| Crystal | Band-gap energy (eV) |
|---|---|
| C8H6Cl2N2 | 3.8 |
| B4C | 2.09 |